| Crystal | Eg (eV) |
|---|---|
| KSc(SeO3)2 | 5.4 |
| Mg2GeSe4 | 2.02 |
| LiInSe2 | 2.86 |
| Cd0.37Zn0.63Se | 2.23 |
| HgIn2Se4 | 1.45 |
| Se0.5Te0.5 | 0.75 |
| Ga0.6In1.4Se3 | 2.09 |
| LiMo6Se8 | 0 |
| Ga2Se0.3Te2.7 | 1.15 |
| TaAgSe2O7 | 3.55 |